Some typical values of the band gap are 0 eV for ThC, 0 eV for AuTh2, 0 eV for Pt3Th7, 0 eV for RhSi3Th, 0.43 eV for Th3As4, 0 eV for ThS, 0 eV for Th, 5.75 eV for ThO2, 1.45 eV for ThTeO and 0 eV for PdTh2.